The valence and conduction bands of Al0.9In1.1Se3 are separated by about 2.3 eV.

InBO3 exhibits a band gap of 5.3 eV.